[measured] CePdCd (P-62m): unit cell = a = 7.68 Å
[measured] Na2Zn3Se4O12 (C2/c, 293 K): unit cell = 14.2 Å³ per atom
[measured] Y0.2Sc0.8PO4 (I41/amd, xenotime (zircon-type) tetragonal, 300 K): unit cell = a = 6.64 Å, c = 5.84 Å
[measured] Mo6.92Ir1.08 (Im-3m): unit cell = a = 3.14 Å
[measured] YbZn2Ge2 (I4/mmm, powder): unit cell = a = 4.2 Å, c = 10.8 Å
[measured] Cr2H12C4N2O7 (P21/c, 293 K): unit cell = 9.2 Å³ per atom
[measured] Na0.99TiO2 (R-3m): unit cell = a = 3.05 Å, c = 16.26 Å
[measured] HfNbZr (Im-3m): unit cell = a = 3.49 Å
[measured] C8H8N2O2 (C2/c, 133 K): unit cell = a = 10.19 Å, b = 11.05 Å, c = 7.65 Å
[measured] Sr9Mg38 (P63/mmc): unit cell = a = 10.5 Å, c = 28.25 Å, 28.7 Å³ per atom
[measured] Y2CF2 (P-3m1, powder, 300 K): unit cell = a = 3.67 Å, c = 6.3 Å
[measured] K3H(SO4)2 (C2/c, 293 K): unit cell = a = 14.7 Å, b = 5.68 Å, c = 9.78 Å
[measured] Na4NpO5 (I4/m, powder, 300 K): unit cell = a = 7.53 Å, c = 4.62 Å
[measured] CaTaAlO5 (P21/c, 170 K): unit cell = 12.5 Å³ per atom
[measured] CuCSN (R3m, 3-layer polytype, powder): unit cell = a = 3.86 Å, c = 16.45 Å
[measured] Ce3GaN (Pm-3m, powder): unit cell = a = 4.98 Å